Table 1. Band-gap energy of some solids
Material	E_g (eV)
Ba2CaWO6	3.6
CaLa2Ti3O10	3.4
Ca2Sb2O2S3	2.36
CaMg2N2	3.2